What is the band gap of PbBi4Te7? It is approximately 0.2 eV.

Bi2CrO6 has a band gap of 2.05 eV.

BiTeI is a narrow-gap material with a band gap of 0.38 eV.

The band gap of Ba2Bi3 is 0 eV, as it is metallic.

What is the band gap of Cs3Sb1.7Bi0.3Cl9? It is 2.85 eV.

Bi2Ir is a metallic conductor, and has no band gap.

Ge(BiTe2)2 has a band gap of 0.2 eV.

CaMnBi2 is a metallic conductor, and has no band gap.

BiCuSeO exhibits a band gap of 0.8 eV.

What is the band gap of Rh3Bi14? It has none, as it is a metal.